Measured properties

composition	value (measured) [A]
B (R-3m, 293 K): Hexagonal lattice constant c of alpha-boron under a hydrostatic pressure of 10.8 GPa at 293 K, down from 12.5658 A at ambient pressure	12.397
TiO2 (Pbca, 298 K): Mean nearest-neighbour Ti-Ti distance of TiO2 in the rutile structure at 25 C (the distance itself, not a difference), shorter than the 3.024 A of brookite (Pbca)	2.959